CuY has a band gap of 0 eV. It is a metal.

EuScCuS₃ possesses a band gap of about 1.63 eV.

The valence and conduction bands of CuAl0.75Ga0.25O2 are separated by around 3.17 eV.

Cu₂ZnSiSe₄ possesses a band gap of approximately 2.2 eV.